The forbidden gap of TlInGe2Se6 is approximately 2.38 eV. What is the forbidden gap of Ga0.877In0.123As0.112Sb0.888? It is approximately 0.58 eV. In is a metal (Eg = 0 eV). It takes approximately 2.62 eV to lift an electron across the forbidden gap of Y2InSbO7.